formula & method & unit cell \\
\hline
BAsO4 (I-4) & experiment & a = 4.466 Å, c = 6.814 Å \\
NdFe4Cu3O12 (Im-3, 300 K) & experiment & a = 7.348 Å, 9.92 Å³ per atom \\
Ba3PrRu2O9 (P63/mmc) & experiment & a = 5.886 Å, c = 14.607 Å, 14.61 Å³ per atom \\
Zr0.988Hf0.012SSe (P-3m1) & experiment & a = 3.715 Å \\
Ca3Si2O7 (P21/c) & experiment & 13.51 Å³ per atom \\
NaZrTiBiO6 (R3c, 295 K) & experiment & a = 5.632 Å, c = 13.779 Å \\
Nb2H10C4Cl8O3 (P212121, 100 K) & experiment & a = 7.029 Å, b = 13.53 Å, c = 17.555 Å, 15.46 Å³ per atom \\
Dy2Ni2In (Cmmm, polycrystal, 295 K) & experiment & a = 3.904 Å, b = 14.145 Å, c = 3.664 Å \\
HfB12 (Fm-3m) & experiment & a = 7.377 Å \\
Mo0.95V0.05 (Im-3m) & experiment & a = 3.142 Å \\
Hf6Pt1.42Al5.58 (R-3m, W6Fe7 type, rhombohedral, hexagonal setting) & experiment & a = 5.3 Å, c = 29.065 Å \\
Rb3Ti2Br9 (P63/mmc, 296 K) & experiment & a = 7.497 Å, c = 18.668 Å \\